For Ni3Mn, the bandgap is zero. For nickel aluminate, E_g = 3.34 eV. CsNi2Se2 is a metal (E_g = 0 eV). Y2Ni7 has no bandgap: it is a metal. The accepted value for the bandgap of HoNiSb is about 0.15 eV. Lu2NiMnO6's bandgap is 1.56 eV. TlNi2S2 has a bandgap of 0 eV. It is a metal. PrNi5 is metallic, so its bandgap is 0 eV. The valence and conduction bands of nickel(II) tungstate are separated by 2.97 eV. Take the bandgap of trinickel tellurate to be about 2.6 eV.